Values from experiment

| formula | ordered moment [μB], measured |
|---|---|
| Fe2O3 (R-3c, for Fe) | 4.22 |
| CeCuSi (P63/mmc, polycrystal, for Ce, 2.5 K) | 1.25 |
| Ba2MnWO6 (Fm-3m, give or take 0.1, at 2 K, by neutron diffraction, on a powder, for Mn) | 4.5 |
| Eu(MnSb)2 (P-3m1, for Eu) | 7 |
| U2SeN2 (P-3m1, for U, 4 K) | 2.3 |
| TbTiGe (P4/nmm, give or take 0.6, at 2 K, by neutron diffraction, on a powder, for Tb) | 9 |
| BaFe2S3 (Cmcm, powder, orthorhombic ladder structure, for Fe, 4 K) | 1.2 |
| SrCr2As2 (I4/mmm, give or take 0.1, at 12 K, by neutron diffraction, on a polycrystal, for Cr) | 1.9 |
| Bi0.18Ca0.82MnO3 (Pnma, charge-ordered distorted perovskite, for Mn, 9 K) | 3.5 |
| MnPSe3 (R-3, powder, for Mn, 4.2 K) | 4.74 |
| CeNiAsO (P4/nmm, powder, tetragonal 1111 (ZrCuSiAs type), for Ce, 2 K) | 0.37 |
| EuMn7O12 (C2/m, powder, monoclinic quadruple perovskite I2/m, for Mn, 1.5 K) | 3.24 |
| Sr2F2Fe2OS2 (I4/mmm, give or take 0.1, taking the structure to be a non-collinear two-k one, at 12 to 20 K, by neutron diffraction, on a powder, for Fe) | 3.3 |
| Ba3MnNb2O9 (P-3m1, powder, for Mn, 1.5 K) | 4.91 |
| ScNi2SbO6 (R3, powder, for Ni, 4 K) | 1.72 |
| Co2Ti0.2V0.8Al (Fm-3m, for Co) | 0.97 |
| DyMn6Ge6 (P6/mmm, for Mn, 2 K) | 1.94 |
| PrVO3 (P21/c, for V, 10 K) | 1.36 |
| GdNi (Cmcm, orthorhombic CrB type, for Ni, 25 K) | 0.11 |
| Cr2NiS4 (C2/m, powder, for Cr, 1.8 K) | 1.57 |
| Cr4FeCuS8 (F-43m, powder, for Fe) | 3.06 |
| LuCrO3 (Pnma, at 1.5 K, by neutron diffraction, on a powder, for Cr) | 2.76 |
| Cu4O3 (I41/amd, for Cu) | 0.46 |
| LaNi3.5Mn1.5 (P6/mmm, for Mn) | 3 |
| NdRuSi (P4/nmm, powder, tetragonal CeFeSi type, for Nd) | 2.8 |
| Mn7O12Pb (R-3, the largest of three sites' main Fourier components, at 1.5 K, by neutron diffraction, on a powder, for Mn) | 3.64 |
| HoFe9.5Mo2.5 (I4/mmm, for Fe, 6 K) | 0.8 |
| MnPSSe2 (R-3, layered rhombohedral, MnPSe3 type, for Mn, 15 K) | 4.47 |
| LiNiPO4 (Pnma, give or take 0.2, at 5 K, by neutron diffraction, on a single crystal, for Ni) | 2.2 |
| Mn3Si (Fm-3m, for Mn) | 1.72 |
| NiS (P63/mmc, powder, for Ni, 4.2 K) | 1.45 |
| USi2Rh2 (I4/mmm, at 4.2 K, by neutron diffraction, on a polycrystal, for U) | 1.96 |